Measured properties

ThSiO4 (I41/amd, at 589 nm, along c) | experimental | refractive index 1.9
SiO2 (P42/mnm, at 589 nm, along c) | experimental | refractive index 1.8
KAlS2O8 (P321, powder, at 589 nm, in the basal plane) | experimental | refractive index 1.5
Ca1.00Mg0.01As1.96P0.03S0.01H3.98O8 (P-1, at 589 nm) | experimental | refractive index 1.7
Bi2Ga4O9 (Pbam, at 580 nm, greatest principal value) | experimental | refractive index 2.2
KGd(WO4)2 (C2/c, at 1060 nm, least principal value) | experimental | refractive index 2
SiO2 (P41212, powder, at 589 nm, along c) | experimental | refractive index 1.5
AlHO2 (Pnma, at 589 nm, middle principal value) | experimental | refractive index 1.7
AgGaS2 (I-42d, at 2000 nm, in the basal plane) | experimental | refractive index 2.4
Te (P3221, at 4000 nm, in the basal plane) | experimental | refractive index 5
Ni0.98Mg0.86Fe0.16C2O6 (R-3c, at 589 nm, along c) | experimental | refractive index 1.6
NH4ReO4 (I41/a, powder, at 589 nm, in the basal plane) | experimental | refractive index 1.6
KReO4 (I41/a, powder, at 589 nm, in the basal plane) | experimental | refractive index 1.6
CdSnAs2 (I-42d) | experimental | refractive index 3.7
CsCdBr3 (P63/mmc, at 1000 nm) | experimental | refractive index 1.8
Fe2O3 (R-3c, at 671 nm, in the basal plane) | experimental | refractive index 3